CaLa4Ti4O15 is a wide-gap material whose band gap is 3.79 eV.

CaGe3 is a metal ($E_g$ = 0 eV).

What is the band gap of CaIr2? It has none, as it is a metal.

The band gap of Ca3Ir4Ge4 is 0 eV, as it is metallic.